MnAs3H4S6N exhibits a band gap of about 2.08 eV. CaMg1.42Zn0.58N2 is known to have a band gap of around 2.8 eV.